KMnCuTe₂ possesses a gap of 0.95 eV.

What is the gap of MnB? It has none, as it is a metal.

The gap in Hg0.85Mn0.15Se amounts to about 0.41 eV.

The gap of Mn₃Pt is 0 eV, as it is metallic.

Take the gap of LaOMnAs to be 1.07 eV.

For Mn₃Ge, the gap is zero.

The gap of Mn₂V₂O₇ (1.75 eV) is narrower than that of MnCdTe₂ (2.1 eV).

For Mn₃SnC, the gap is zero.

How wide is the gap in MnCu₂GeSe₄? It's around 1.48 eV.